When Ca1.017Mg0.916Fe0.070Mn0.006Zn0.001Si0.995O4 (Pnma, 298 K) is measured, the unit cell is b = 6.385 Å.
When Co3O4 (Fd-3m, powder, normal spinel) is measured, the unit cell is a = 8.083 Å.
When TlV3Cu5O13 (P-1) is measured, the unit cell is 12.24 Å³ per atom.
When V2BP3O12 (P63/m) is measured, the unit cell is a = 13.988 Å, c = 7.452 Å, 11.69 Å³ per atom.
When ErTeAs (Pnma, 153 K) is measured, the unit cell is a = 7.448 Å, b = 4.008 Å, c = 9.755 Å, 24.27 Å³ per atom.
Researchers measured GdTiO3 (Pnma, orthorhombic perovskite (GdFeO3 type), Pbnm setting) and found that its unit cell is a = 5.402 Å, b = 5.697 Å, c = 7.68 Å.
Researchers measured NaLiB2H10N2 (P-1, 296 K) and found that its unit cell is 9.06 Å³ per atom.
When Yb4Rh7As6 (Im-3m) is measured, the unit cell is a = 8.254 Å.
When Hf2CS (P63/mmc, powder, 303 K) is measured, the unit cell is c = 12.014 Å.
When CeCo9Si4 (I4/mcm, 295 K) is measured, the unit cell is c = 11.521 Å.
Researchers measured MnC2ON9H3 (P21/c, 296 K) and found that its unit cell is 10.25 Å³ per atom.
When BaThTe4 (C2/m, 100 K) is measured, the unit cell is b = 6.38 Å.
When Tm5Sb3 (Pnma, 273 K) is measured, the unit cell is a = 11.603 Å, b = 9.108 Å, c = 7.984 Å, 26.37 Å³ per atom.
Researchers measured Zr4Al3 (P6/mmm) and found that its unit cell is a = 5.43 Å, c = 5.39 Å.
When Al0.3Fe0.7OOH (Pmn21, delta-AlOOH type, orthorhombic P21nm, P21nm setting) is measured, the unit cell is b = 4.388 Å.
Researchers measured PrAgAl3 (Cmcm, polycrystal) and found that its unit cell is a = 6.187 Å, b = 10.84 Å, c = 6.083 Å.
Researchers measured Pr2AlCo2 (C2/c) and found that its unit cell is a = 9.595 Å, b = 5.602 Å, c = 7.753 Å.
Researchers measured Hf3P2 (Pnma, 293 K) and found that its unit cell is a = 10.128 Å, b = 3.571 Å, c = 9.868 Å, 17.84 Å³ per atom.
When MnAlCu2 (Fm-3m) is measured, the unit cell is a = 5.95 Å, 13.17 Å³ per atom.
Researchers measured Cr2AlC (P63/mmc, powder, MAX phase (211), hexagonal) and found that its unit cell is a = 2.857 Å, c = 12.801 Å.
Researchers measured K3NaFeCl6 (R-3c) and found that its unit cell is a = 12.024 Å, c = 13.852 Å, 26.28 Å³ per atom.
Researchers measured AgH4C3N3 (Pna21, 293 K) and found that its unit cell is a = 11.112 Å, b = 10.948 Å, c = 3.819 Å, 10.56 Å³ per atom.
Researchers measured KH7C3O3 (C2/m, 173 K) and found that its unit cell is 8.87 Å³ per atom.
Researchers measured YSi (Cmcm, powder, orthorhombic Cmcm, 300 K) and found that its unit cell is a = 4.26 Å, b = 10.53 Å, c = 3.83 Å.
Researchers measured OsC4Cl2O4 (C2/c) and found that its unit cell is 17.95 Å³ per atom.
Researchers measured Al2P3H12N3O12 (C2/c, 293 K) and found that its unit cell is 8.77 Å³ per atom.
Researchers measured Ce0.92Lu0.08O1.96 (Fm-3m) and found that its unit cell is a = 5.404 Å.
Researchers measured Re2N (P63/mmc, powder) and found that its unit cell is a = 2.83 Å, c = 9.88 Å.
When Mo0.9Co0.1S2 (P63/mmc, nanostructure) is measured, the unit cell is a = 3.148 Å, c = 12.328 Å.
Researchers measured C12H6F3OS (Cmce, 293 K) and found that its unit cell is a = 6.844 Å, b = 22.211 Å, c = 13.877 Å, 11.46 Å³ per atom.
Researchers measured Gd2Ge2O7 (Fd-3m, powder, 295 K) and found that its unit cell is a = 9.998 Å.
When BaReH9 (P63/mmc, powder) is measured, the unit cell is a = 5.288 Å, c = 9.322 Å.